Task: give the experimental result for LiCaSb (Pnma).
Answer: unit cell a = 7.64 Å, b = 4.63 Å, c = 8.29 Å

Task: give the experimental result for Ca2SiO4 (P21/c).
Answer: unit cell 12.3 Å³ per atom

Q: What unit cell has been measured for LaCuS2 (P21/c)?
A: 20.7 Å³ per atom.

Q: What unit cell has been measured for CaAu2 (Imma)?
A: a = 4.6 Å, b = 7.08 Å, c = 8.05 Å, 21.9 Å³ per atom.